The band gap is 0 eV for CeB2Rh2C, 0 eV for Pu2C3, 0 eV for Y2C, 0 eV for PuC, 2.28 eV for CuH3C4IN, 5.0 eV for C10H8, 3.0 eV for SiC (α), 0 eV for La2C2I2, 0 eV for CaNi3 and 4.16 eV for CaSiN2 (orthorhombic).